RbGaGeS4 is a wide-gap material whose forbidden gap is about 3.26 eV.

The accepted value for the forbidden gap of K10Zn4Ge4S17 is approximately 3.34 eV.

For Ho(FeGe)2, the forbidden gap is zero.

La4Ge3S6O6 ($E_g$ = 3.67 eV) is a wide-gap material.

Si0.068Ge0.916Sn0.016 has a 0.71 eV forbidden gap.

Cr2GeC is a metal ($E_g$ = 0 eV).

The forbidden gap of Li2Mg2Ge2S6 (3.18 eV) is narrower than that of KLaGeS4 (3.4 eV).

K4GeSe4 is characterized by a forbidden gap of 2.46 eV.

The forbidden gap of LaGe2 is 0 eV, as it is metallic.